Values from experiment

composition	elastic constant C12 (experimental) [GPa]
Fe1.025Ni0.975 (Fm-3m)	155
HgBr (I4/mmm)	15